Measured properties

[lab-measured] TiZr (P63/mmc): unit cell = a = 3.104 Å, c = 4.923 Å
[lab-measured] NaSnAs (P63mc, 300 K): unit cell = a = 4.015 Å, c = 11.766 Å
[lab-measured] TmGa3Ru (Pm-3m): unit cell = a = 6.352 Å, 17.09 Å³ per atom
[lab-measured] Dy6FeTe2 (P-62m): unit cell = a = 8.236 Å, c = 4.011 Å, 26.18 Å³ per atom
[lab-measured] BaSm2Te4 (Pnma): unit cell = a = 13.688 Å, b = 4.515 Å, c = 16.343 Å, 36.07 Å³ per atom
[lab-measured] PW5O17 (P21): unit cell = 13.53 Å³ per atom
[lab-measured] C8H5N5 (P-1, 293 K): unit cell = 11.91 Å³ per atom
[lab-measured] MgB2 (P6/mmm, ceramic, hexagonal AlB2-type): unit cell = a = 3.086 Å, c = 3.524 Å
[lab-measured] H12C12N2O7 (P21212, 296 K): unit cell = a = 7.227 Å, b = 23.701 Å, c = 3.7 Å, 9.60 Å³ per atom
[lab-measured] Lu2Cu2O5 (Pna21): unit cell = a = 10.698 Å, b = 3.405 Å, c = 12.35 Å, 12.50 Å³ per atom
[lab-measured] C3N2SCl (P21/c, 293 K): unit cell = 15.53 Å³ per atom
[lab-measured] ErH12C6NO8 (P21, 290 K): unit cell = 9.68 Å³ per atom